Consider CdIn2Se2S2, which has a bandgap of around 1.95 eV.

Eu(CdP)2 has a 1.23 eV bandgap.